Measured properties

Q: What net moment has been measured for Mn2Sb (P4/nmm, roughly, on a bulk sample)?
A: 1.74 μB per formula unit.

Task: give the experimental result for MnCoGe (P63/mmc).
Answer: net moment 2.78 μB per formula unit

Task: give the experimental result for U2Fe3Ge (P63/mmc, roughly, at 10 K, by magnetisation measurements, on a single crystal).
Answer: net moment 0.9 μB per formula unit

Q: What net moment has been measured for Lu6Mn23 (Fm-3m, from a rounded 0.4 μB per Mn atom, by magnetisation measurements)?
A: 9.2 μB per formula unit.

Q: What net moment has been measured for EuPd2 (Fd-3m, by magnetisation measurements, on a single crystal)?
A: 7 μB per formula unit.

Q: What net moment has been measured for EuIn2P2 (P63/mmc, in a canted ferromagnet, from the saturation magnetisation, on a single crystal)?
A: 7.04 μB per formula unit.

Task: give the experimental result for GdCo5 (P6/mmm, at 4 K, by SQUID magnetometry, on a single crystal).
Answer: net moment 1.74 μB per formula unit

Task: give the experimental result for BaIrO3 (C2/m, a weak ferromagnet's, saturated only at 20 T, at 5 K).
Answer: net moment 0.03 μB per formula unit

Task: give the experimental result for UIr (P21/c).
Answer: net moment 0.5 μB per formula unit

Task: give the experimental result for CrGeTe3 (R-3, roughly, at 2 K, by SQUID magnetometry, on a single crystal).
Answer: net moment 3 μB per formula unit

Q: What net moment has been measured for Co3Sn2S2 (R-3m, roughly, at 2 K, by SQUID magnetometry, on a single crystal)?
A: 0.9 μB per formula unit.

Q: What net moment has been measured for Dy(HO)3 (P63/m, along c, by magnetisation measurements, on a single crystal)?
A: 9.6 μB per formula unit.

Q: What net moment has been measured for ErAl2 (Fd-3m, in a field of 7 T along [111], at 2 K, by dc magnetometry, on a single crystal)?
A: 7.7 μB per formula unit.

Task: give the experimental result for MnCr2O4 (Fd-3m, roughly, in a non-collinear spiral order, at 5 K, from magnetisation curves, on a powder).
Answer: net moment 1.1 μB per formula unit

Q: What net moment has been measured for YCo12B6 (R-3m)?
A: 5.28 μB per formula unit.

Task: give the experimental result for La(CoAs)2 (I4/mmm, with 1.98 Co atoms per formula unit, at 10 K, from the magnetisation in a field, on a polycrystal).
Answer: net moment 0.88 μB per formula unit